The energy gap is 1.5 eV for BaFe₂(PO₄)₂, 1.0 eV for BaGe₂, 1.63 eV for Cu₂BaSnSe₂S₂, 0 eV for Ba, 5.56 eV for BaZnBO₃F and 3.7 eV for BaTi₄O₉.